CaIrO3 ($E_g$ = 0.34 eV) is a narrow-gap material.

For UIr3B2, the band gap is zero.

Ir has a band gap of 0 eV. It is a metal.

For La2CoIrO6, $E_g$ = 0.26 eV.

Ir3Si5's band gap is approximately 1.2 eV.

ThIrSi is a metal ($E_g$ = 0 eV).

CeIr2Si2 is a metal, with no band gap.

AgGa0.5In0.5Se2 possesses a band gap of 1.4 eV.

For LaIn4Au2, the band gap is zero.

Bi3In5 is metallic, so its band gap is 0 eV.